Band gap
- SrGeOS2: 3.9 eV
- thulia: 5.4 eV
- In2O3(ZnO)3: 2.6 eV
- Sr2InSbO6: 4.2 eV